CeCuAl3 has no gap: it is a metal. Copper germanium selenide (Cu2GeSe3) exhibits a gap of 0.78 eV.